Another example is In0.82Ga0.18As, with a band gap of 0.54 eV.

The band gap of Ca5As2(NH)2 is 2.01 eV.

IrAs2 is known to have a band gap of approximately 1.0 eV.

B12As2's band gap is around 3.47 eV.